Band gap
- RhBi₂: 0 eV
- Mn(BiTe₂)₂: 0.17 eV